Reported measurements

MoSe2 (P63/mmc, 2H): E2g(1) | experimental | value 1.3 cm-1/GPa
Al2O3 (R-3c): Pressure slope of the highest Raman mode of sapphire, Eg at 750.0 cm-1, up to 1 GPa; positive means the frequency rises under hydrostatic compression | experimental | value 4.8 cm-1/GPa
Bi2Se3 (R-3m): Hydrostatic pressure coefficient of the Eg(2) Raman mode, linear fit from 2.4 to 10 GPa, still in the rhombohedral structure; positive means the mode stiffens under compression | experimental | value 3.7 cm-1/GPa
Al2O3 (R-3c, powder): Pressure slope of the Eg Raman mode at 430.6 cm-1 in corundum; positive means the frequency rises under hydrostatic compression | experimental | value 2.794 cm-1/GPa
Zn(GaSe2)2 (I-4, 295 K): Initial slope of the frequency of the second A-symmetry Raman mode (188.4 cm-1) with hydrostatic pressure (not shear), the linear term of a quadratic fit; positive means the mode stiffens on compression | experimental | value 3.38 cm-1/GPa
C4H10N2O4 (P212121): Rise in wavenumber per GPa of hydrostatic pressure of the 340 cm-1 skeletal deformation Raman mode of L-asparagine monohydrate (linear fit below 2.1 GPa, a range that spans transitions reported at about 0.1, 0.6 and 1.3 GPa; positive = stiffening) | experimental | value 4.5 cm-1/GPa
HfS3 (P21/m, monoclinic P2_1/m, 300 K): Ag mode at 74 cm-1 | experimental | value 1.94 cm-1/GPa
Zn0.83Mn0.17Se (F-43m, zinc blende (B3), 298 K): Mn local mode, linear coefficient at zero pressure | experimental | value 1.68 cm-1/GPa
ZnGa2Se4 (I-4, defect chalcopyrite, 300 K): A2 (second A mode), linear coefficient at zero pressure | experimental | value 3.38 cm-1/GPa
GaN (P63mc): Hydrostatic pressure coefficient of the zone-centre A1(LO) phonon frequency of wurtzite GaN (positive: stiffens under compression) | experimental | value 4.4 cm-1/GPa
CaCrO4 (I41/amd, powder, 295 K): Mean slope with hydrostatic pressure of the Raman frequency of the symmetric Cr-O stretching mode (nu1) of zircon-type CaCrO4, from 0 to 4.3 GPa at room temperature (positive means the frequency rises) | experimental | value 5.29 cm-1/GPa
SiO2 (C2/c): Rise in wavenumber of coesite's strongest Raman mode (521 cm-1) per GPa of pressure in a diamond-anvil cell, not biaxial strain; positive means the mode stiffens on compression (uncertainty 0.1) | experimental | value 2.9 cm-1/GPa
NiO (Fm-3m): Pressure slope of the one-magnon Raman peak of antiferromagnetic NiO, up to 20 GPa at room temperature (positive: it rises on compression). This is a spin wave, not a phonon | experimental | value 0.4 cm-1/GPa
TiS3 (P21/m, monoclinic): II-Ag internal mode (298 cm-1), second listed split component | experimental | value 2.12 cm-1/GPa
InN (P63mc, film, 295 K): Slope of the A1(TO) zone-centre phonon frequency (449 cm-1 at zero pressure) with hydrostatic pressure (positive: stiffens on compression) | experimental | value 5.3 cm-1/GPa
GaN (P63mc, 295 K): Linear shift of the E2(high) Raman mode of wurtzite GaN (566.7 cm-1 at ambient pressure) per GPa of hydrostatic pressure, up to 16 GPa at room temperature; positive means the mode stiffens on compression | experimental | value 3.75 cm-1/GPa
MgTiO3 (R-3, powder, 295 K): Pressure slope of the Ag Raman mode at 487 cm-1 (O-Ti-O bend), linear fit from 0 to 31 GPa; positive means the frequency rises on compression | experimental | value 4.143 cm-1/GPa
Al2O3 (R-3c): Pressure slope of the Eg Raman mode at 576.7 cm-1 in sapphire, up to 1 GPa; positive means the frequency rises under hydrostatic compression | experimental | value 2.77 cm-1/GPa
C10H8 (P21/c, 295 K): Pressure coefficient dν/dP of the intramolecular Raman mode at 389.2 cm-1 (ambient); positive = stiffens under hydrostatic pressure | experimental | value 3 cm-1/GPa
C4H10N2O4 (P212121): Rise in wavenumber per GPa of hydrostatic pressure of the 1428 cm-1 symmetric CO2- stretching Raman mode of L-asparagine monohydrate (linear fit below 2.1 GPa, a range that spans transitions reported at about 0.1, 0.6 and 1.3 GPa; positive = stiffening) | experimental | value 5.9 cm-1/GPa
Ni(HO)2 (P-3m1, powder): Slope with pressure, dω/dP, of the Raman-active A1g lattice (Ni–O) mode of β-Ni(OH)2, from a linear fit to diamond-anvil-cell data (compression on all sides, not biaxial strain); positive means the mode stiffens under compression; uncertainty ±2.44 | experimental | value 5.56 cm-1/GPa
CsCuCl3 (P6522, powder, distorted hexagonal perovskite): 131 cm-1 mode, low-pressure phase | experimental | value 6.3 cm-1/GPa
GaN (P63mc): Hydrostatic pressure coefficient of the zone-centre E1(TO) phonon frequency of wurtzite GaN (positive: stiffens under compression) | experimental | value 3.94 cm-1/GPa
C10H8 (P21/c, 295 K): Pressure coefficient dν/dP of the intramolecular carbon-skeleton Raman mode at 1381.2 cm-1 (ambient); positive = stiffens under hydrostatic pressure | experimental | value 6 cm-1/GPa
HfSiO4 (I41/amd, powder): Pressure slope dν/dP of the 985.7 cm-1 A1g Raman mode (SiO4 symmetric stretch) of hafnon at room temperature; linear fit below 20.6 GPa for powder compressed in a diamond-anvil cell without a pressure medium, not uniaxial stress along [100]; positive means the mode stiffens under compression | experimental | value 4.1 cm-1/GPa
Sb2S3 (Pnma, powder, 300 K): Linear coefficient, at zero pressure, of the 153.8 cm-1 Ag Raman mode's frequency under hydrostatic pressure (not uniaxial stress); positive means stiffening on compression | experimental | value 9.7 cm-1/GPa
MoTe2 (P63/mmc): Pressure coefficient of the out-of-plane A1g Raman mode of 2H-MoTe2 (about 174 cm-1 at ambient pressure) between about 6 and 16.5 GPa (positive: stiffens under compression; quasi-hydrostatic KBr medium) | experimental | value 2.2 cm-1/GPa
Mn0.02MoSe2 (P63/mmc, doped, 2H): E1g of Mn0.02MoSe2 | experimental | value 1.67 cm-1/GPa
MgF2 (P42/mnm, 300 K): Pressure coefficient dν/dP of the Eg Raman mode (292.9 cm-1 at 1 bar) of rutile-type MgF2 at 300 K; positive means the frequency rises under hydrostatic pressure | experimental | value 4.1 cm-1/GPa
Y2O3 (Ia-3, nanostructure, C-type cubic bixbyite, 300 K): Fg1 | experimental | value -0.27 cm-1/GPa
BaMoO4 (I41/a, powder): Pressure slope dω/dP of the Bg (ν3) MoO4 stretching Raman mode at 839 cm-1 in scheelite BaMoO4, under hydrostatic pressure up to about 5.8 GPa (positive: stiffens on compression) | experimental | value 2.87 cm-1/GPa
LaAgSb2 (P4/nmm): Pressure coefficient of the frequency of the Eg(3) Raman mode (99.88 cm-1 at ambient pressure) at 300 K (positive means it hardens under compression) | experimental | value 2.079 cm-1/GPa